- In2Cu3P4O16 (P21/c): unit cell (lab-measured) 11.8 Å³ per atom
- C10H20MnO12 (P-1, 293 K): unit cell (lab-measured) 9.0 Å³ per atom
- LiB3H11N (Cc, 200 K): unit cell (lab-measured) 9.4 Å³ per atom
- Cu5P2O12 (P21/c): unit cell (lab-measured) 11.5 Å³ per atom
- Na3AuO2 (P42/mnm): unit cell (lab-measured) a = 9.71 Å, c = 4.58 Å, 18.0 Å³ per atom
- SrFeO2.979 (Pm-3m): unit cell (lab-measured) a = 3.85 Å
- Ti0.2Zr0.2Hf0.2Nb0.2Ta0.2C (Fm-3m, ceramic, rocksalt (B1)): unit cell (lab-measured) a = 4.51 Å
- NbOBr3 (P-421m): unit cell (lab-measured) a = 11.64 Å, c = 3.95 Å
- PrFe5.8Ga6.2 (Immm): unit cell (lab-measured) a = 8.71 Å, c = 5.1 Å
- Tl4PbTe3 (I4/mcm, tetragonal): unit cell (lab-measured) a = 8.84 Å, c = 13.06 Å
- Ru0.85Au0.15 (P63/mmc, nanostructure, 303 K): unit cell (lab-measured) a = 2.73 Å, c = 4.34 Å
- MgNi3C0.9B0.1 (Pm-3m, 295 K): unit cell (lab-measured) a = 3.82 Å
- B3Ru2 (P63/mmc): unit cell (lab-measured) a = 2.91 Å, c = 12.81 Å, 9.4 Å³ per atom
- MgNi3C0.9604B0.0396 (Pm-3m, 295 K): unit cell (lab-measured) a = 3.81 Å
- Na2ZnBr4 (Pnma): unit cell (lab-measured) a = 14.46 Å, b = 8.53 Å, c = 6.77 Å, 29.8 Å³ per atom
- CdH10C4S2I2N2 (Pbcn, 293 K): unit cell (lab-measured) a = 10.37 Å, b = 9.81 Å, c = 12.79 Å, 15.5 Å³ per atom
- LiAlSiO4 (P6422, 296 K): unit cell (lab-measured) a = 10.5 Å, c = 11.2 Å, 12.7 Å³ per atom
- S (R-3): unit cell (lab-measured) a = 10.82 Å, c = 4.28 Å, 24.1 Å³ per atom
- La2VFeO6 (Pnma): unit cell (lab-measured) a = 5.56 Å, b = 7.85 Å, c = 5.55 Å
- CrI2 (Cmc21, orthorhombic layered, 300 K): unit cell (lab-measured) a = 3.92 Å, b = 7.57 Å, c = 13.56 Å
- Ca5Si2CO11 (P21/c): unit cell (lab-measured) 12.8 Å³ per atom
- NaVO3 (Cc, powder, monoclinic, C1c1 setting, 300 K): unit cell (lab-measured) a = 10.54 Å, b = 9.46 Å, c = 5.88 Å
- Pr2SnS5 (Pbam, powder): unit cell (lab-measured) a = 7.77 Å, b = 11.23 Å, c = 3.95 Å
- CrN (Fm-3m, cubic B1 rocksalt, paramagnetic, 300 K): unit cell (lab-measured) a = 4.14 Å